Measured properties

## SiO2 (P3221, along c, 300 K)
Lab-measured results
thermal conductivity: 10.4 W/(m K)

## Y2O3 (Ia-3, 295 K)
Lab-measured results
thermal conductivity: 12.8 W/(m K)

## CaO (Fm-3m, 300 K)
Lab-measured results
thermal conductivity: 30 W/(m K)

## CrClO (Pmmn, along c, 300 K)
Lab-measured results
thermal conductivity: 2.18 W/(m K)

## Y3Al5O12 (Ia-3d, 295 K)
Lab-measured results
thermal conductivity: 10.8 W/(m K)

## BN (P63/mmc, along c, 295 K)
Lab-measured results
thermal conductivity: 4.8 W/(m K)

## Hg0.7Cd0.3Te (F-43m, 298 K)
Lab-measured results
thermal conductivity: 0.973 W/(m K)

## As2Te3 (R-3m, polycrystal, subtracted, 300 K)
Lab-measured results
thermal conductivity: 0.8 W/(m K)

## PH6NO4 (I-42d, in the basal plane, 303 K)
Lab-measured results
thermal conductivity: 1.13 W/(m K)

## In2Te5 (C2/c, along c, subtracted, 300 K)
Lab-measured results
thermal conductivity: 0.411 W/(m K)

## Ag8GeS6 (Pna21, polycrystal, 303 K)
Lab-measured results
thermal conductivity: 0.28 W/(m K)

## CsI (Pm-3m, 300 K)
Lab-measured results
thermal conductivity: 1.1 W/(m K)

## BaGa2GeSe6 (R3, in the basal plane, 298 K)
Lab-measured results
thermal conductivity: 0.63 W/(m K)

## Cu3NbS4 (P-43m, polycrystal, 323 K)
Lab-measured results
thermal conductivity: 2.71 W/(m K)

## Ga2O3 (Pna21, film, 689 nm, along c, 293 K)
Lab-measured results
thermal conductivity: 2.26 W/(m K)

## Pb0.8Sn0.2Te (Fm-3m, subtracted, 295 K)
Lab-measured results
thermal conductivity: 0.92 W/(m K)

## InP (F-43m, 300 K)
Lab-measured results
thermal conductivity: 68 W/(m K)

## SrAgSb (P63/mmc, polycrystal, subtracted, 307 K)
Lab-measured results
thermal conductivity: 1.6 W/(m K)

## FeSb2Te (Im-3, subtracted, 295 K)
Lab-measured results
thermal conductivity: 2.3 W/(m K)

## BaCu2S2 (I4/mmm, polycrystal, 295 K)
Lab-measured results
thermal conductivity: 0.86 W/(m K)

## Cu0.01Bi2Te2.7Se0.3 (R-3m, subtracted, 295 K)
Lab-measured results
thermal conductivity: 0.73 W/(m K)

## CaCO3 (R-3c, along c, 295 K)
Lab-measured results
thermal conductivity: 3.7 W/(m K)

## SnSe0.6Te0.4 (Pnma, 95% dense, 295 K)
Lab-measured results
thermal conductivity: 0.3 W/(m K)

## CuInTe2 (I-42d, subtracted, 300 K)
Lab-measured results
thermal conductivity: 5.9 W/(m K)

## SnSe2 (P-3m1, in the basal plane, 300 K)
Lab-measured results
thermal conductivity: 6.9 W/(m K)

## CuCl (F-43m, 300 K)
Lab-measured results
thermal conductivity: 0.75 W/(m K)

## Nb2Cu3O8 (P-1, polycrystal, 95% dense, 295 K)
Lab-measured results
thermal conductivity: 6.1 W/(m K)

## Al0.33Ga0.67As (F-43m, 295 K)
Lab-measured results
thermal conductivity: 16 W/(m K)

## In3Ru (P42/mnm, polycrystal, 290 K)
Lab-measured results
thermal conductivity: 2 W/(m K)

## Si (Ia-3, polycrystal, 300 K)
Lab-measured results
thermal conductivity: 20 W/(m K)

## Yb3Al5O12 (Ia-3d, 300 K)
Lab-measured results
thermal conductivity: 6.9 W/(m K)

## ZnCu2SnS4 (I-42m, 300 K)
Lab-measured results
thermal conductivity: 3 W/(m K)